Band gap
- PbFe0.5Nb0.5O3: 2.67 eV
- FeNi2Se4: 0 eV
- SmFeO3: 2.06 eV
- YbGa5Co: 0 eV
- Fe1.4Ga0.6O3: 2.46 eV
- CuGaS1.5Se0.5: 2.29 eV